Table 5. Band gap of some solids
Material	$E_g$ (eV)
BaZnSnS4	3.25
Tm2S3	2.43
KEuGeS4	1.71
Ag2BaGeS4	2.12
NaSbS2	1.73
CdIn2Se2S2	1.95
UAsS	0
RbHfCuS3	1.7
K3Ta2AsS11	2.21
Ca2Sb2O2S3	2.36